{"formula": "Ta3VS6 (P6322)", "source": "measured", "unit cell": "a = 5.727 Å, c = 12.201 Å"}
{"formula": "Co3BiC9O9 (P63mc)", "source": "measured", "unit cell": "a = 11.094 Å, c = 7.301 Å, 17.69 Å³ per atom"}
{"formula": "ZrVGe (I4/mmm)", "source": "measured", "unit cell": "c = 14.48 Å"}
{"formula": "KLaS2 (R-3m, 300 K)", "source": "measured", "unit cell": "a = 4.265 Å, c = 21.929 Å, 28.79 Å³ per atom"}
{"formula": "Fe0.96Co0.04Si (P213, doped, cubic B20, 300 K)", "source": "measured", "unit cell": "a = 4.484 Å"}
{"formula": "H4C3NO (P21/c, 293 K)", "source": "measured", "unit cell": "9.31 Å³ per atom"}
{"formula": "CsYbP2O7 (P21/c)", "source": "measured", "unit cell": "16.20 Å³ per atom"}
{"formula": "CsMgPO4 (P21/c, 200 K)", "source": "measured", "unit cell": "16.86 Å³ per atom"}
{"formula": "TiNi2Sn (Fm-3m)", "source": "measured", "unit cell": "a = 6.089 Å, 14.11 Å³ per atom"}
{"formula": "Na2GeTeO6 (P-31c)", "source": "measured", "unit cell": "a = 5.096 Å, c = 10.633 Å, 11.96 Å³ per atom"}
{"formula": "ErSeClO3 (Pnma)", "source": "measured", "unit cell": "c = 8.743 Å"}
{"formula": "EuIn4Cu (Cmcm)", "source": "measured", "unit cell": "a = 4.493 Å, b = 16.935 Å, c = 7.373 Å, 23.38 Å³ per atom"}
{"formula": "Pt0.966Mg0.034 (Fm-3m)", "source": "measured", "unit cell": "a = 3.922 Å"}
{"formula": "Fe2SiO4 (Pnma, powder, olivine, Pbnm setting, 300 K)", "source": "measured", "unit cell": "a = 4.821 Å, b = 10.479 Å, c = 6.091 Å"}
{"formula": "B5Pb2BrO9 (Pnn2, 293 K)", "source": "measured", "unit cell": "a = 11.472 Å, b = 11.493 Å, c = 6.53 Å, 12.66 Å³ per atom"}
{"formula": "Cd3H14S3N2O16 (Cmc21, 296 K)", "source": "measured", "unit cell": "a = 18.906 Å, b = 7.948 Å, c = 9.981 Å, 9.87 Å³ per atom"}
{"formula": "CsAlCl4 (Pnma)", "source": "measured", "unit cell": "a = 11.641 Å, b = 7.116 Å, c = 9.373 Å, 32.35 Å³ per atom"}
{"formula": "Ba2LiOsO6 (Fm-3m, powder, 90 K)", "source": "measured", "unit cell": "a = 8.083 Å"}
{"formula": "AlH11SO10 (P21/c)", "source": "measured", "unit cell": "9.09 Å³ per atom"}
{"formula": "MoP2NCl12 (P21/c)", "source": "measured", "unit cell": "26.33 Å³ per atom"}
{"formula": "CsFeBP2HO9 (P21/c, 293 K)", "source": "measured", "unit cell": "12.82 Å³ per atom"}
{"formula": "ZnFe3V8O16 (Fd-3m)", "source": "measured", "unit cell": "a = 8.439 Å"}
{"formula": "C13H16Ru (P-1, 100 K)", "source": "measured", "unit cell": "8.54 Å³ per atom"}
{"formula": "BaTiF6 (R-3m)", "source": "measured", "unit cell": "a = 7.368 Å, c = 7.252 Å"}